How wide is the band gap in Ga2Se0.3Te2.7? It's 1.15 eV.

For BaBiTe3, E_g = 0.26 eV.

Ag2SnTe3 has a band gap of approximately 0.08 eV.

ZnGaTe2 has a 1.2 eV band gap.

BaTeO3 (P21/m) is characterized by a band gap of 3.7 eV.

Cobalt ditelluride is a metal, with no band gap.

The band gap of dilanthanum tritelluride is around 1.4 eV.

The band gap of Ge3Bi2Te6 is 0.24 eV.

It takes 1.72 eV to lift an electron across the band gap of MnCd4Te5.

GeBi4Te7 is a narrow-gap material. Its band gap is 0.21 eV.